Trivanadium pentoxide is a semiconductor with a band gap of approximately 0.62 eV.

PrV₂Al₂₀ is a metal, with no band gap.

Vanadium-gallium has a band gap of 0 eV. It is a metal.

It takes 3.46 eV to lift an electron across the band gap of ScV0.5P0.5O4.